Values from experiment

| compound | magnetic order, experimental |
|---|---|
| CoGeO3 (C2/c, monoclinic pyroxene) | antiferromagnetic |